Experimental results

Na2AuSb (Cmcm) by measurement -> unit cell b = 7.562 Å
K2CN2 (C2/m) by measurement -> unit cell a = 5.762 Å, b = 5.669 Å, c = 5.756 Å
Hf0.43Zr0.57 (P63/mmc) by measurement -> unit cell a = 3.209 Å, c = 5.126 Å
MgSiO3 (P21/c) by measurement -> unit cell a = 9.619 Å, b = 8.832 Å, c = 5.177 Å
C10H8Cl4N2Pt (P-1, 150 K) by measurement -> unit cell 12.78 Å³ per atom
GaPt3 (P4/mbm) by measurement -> unit cell a = 5.472 Å, c = 7.886 Å, 14.76 Å³ per atom
Pb2Ti4O9F2 (C2/m, powder) by measurement -> unit cell a = 14.63 Å, b = 3.83 Å
ZrNbP (Pnma) by measurement -> unit cell a = 6.886 Å, b = 3.571 Å, c = 8.337 Å, 17.08 Å³ per atom
BaCoF4 (Cmc21) by measurement -> unit cell c = 5.85 Å
AgInTe2 (I-42d) by measurement -> unit cell a = 6.44 Å, c = 12.634 Å
Ba2NaCu3S5 (C2/m, 150 K) by measurement -> unit cell 21.12 Å³ per atom
C8H20NFeCl4 (P63mc, powder, hexagonal room-temperature phase, 300 K) by measurement -> unit cell a = 8.218 Å, c = 13.203 Å
C4H5O4N2Cl (P21/c, 294 K) by measurement -> unit cell 10.63 Å³ per atom
Yb7InCo4Ge12 (P4/m, 293 K) by measurement -> unit cell a = 10.294 Å, c = 4.152 Å, 18.33 Å³ per atom
LaVO4 (P21/c, powder, monoclinic monazite, P21/n setting, 300 K) by measurement -> unit cell b = 7.276 Å, c = 6.717 Å
VFe (Pm-3m) by measurement -> unit cell a = 2.91 Å, 12.32 Å³ per atom
ZnFeH4O2F5 (Imm2) by measurement -> unit cell a = 7.451 Å, b = 10.747 Å, c = 6.524 Å, 10.05 Å³ per atom
GdAgS2 (P21) by measurement -> unit cell 22.65 Å³ per atom
C8H4INO (P21/c, 273 K) by measurement -> unit cell 12.25 Å³ per atom
KCuO2 (Cmcm, powder) by measurement -> unit cell b = 11.686 Å
Li6NBr3 (Fm-3m, powder) by measurement -> unit cell a = 8.928 Å
C12H12F6N4Si (P-1, 293 K) by measurement -> unit cell 9.23 Å³ per atom
Zr0.987Hf0.013SSe (P-3m1) by measurement -> unit cell a = 3.715 Å
SrPdPb (Pnma, 295 K) by measurement -> unit cell c = 8.322 Å
C2H6Zn (P21/c, 150 K) by measurement -> unit cell a = 7.457 Å
TiVO3 (R-3c) by measurement -> unit cell c = 13.993 Å
ScYNdGd (Fm-3m, FCC solid solution (metallic), 303 K) by measurement -> unit cell a = 4.953 Å
IrSb (P63/mmc) by measurement -> unit cell a = 3.978 Å, c = 5.521 Å
LiAsSe2 (Cc, 100 K) by measurement -> unit cell 21.74 Å³ per atom
C5H14ClN3 (P21/c, 120 K) by measurement -> unit cell b = 13.108 Å
Li2ZrO3 (C2/c, powder) by measurement -> unit cell a = 5.427 Å, b = 9.031 Å, c = 5.423 Å
KNO3 (Pnma) by measurement -> unit cell a = 6.431 Å